Sc5Si3
Band gap: 0 eV

Si3(BiO3)4
Band gap: 4.35 eV

Cu2.06Zn1.02Ge0.57Si0.41Se4
Band gap: 1.54 eV

SiO2
Band gap: 9.0 eV

Na8Si46
Band gap: 0 eV

AgYSiS4
Band gap: 3.18 eV

Os2Si3
Band gap: 2.3 eV

Y4S3(Si2O7)
Band gap: 3.6 eV

Ag2In2SiSe6
Band gap: 1.68 eV

SiSbTe3
Band gap: 0.6 eV